| Compound | $E_g$ (eV) |
|---|---|
| barium metatantalate (BaTa2O6) | 4.1 |
| Tm(IO3)3 | 4.1 |
| TiO2 (rutile) | 3.0 |
| Li2TiTeO6 | 3.67 |
| Rb3Ti3P5O20 | 3.54 |
| La2NiO4 | 4.0 |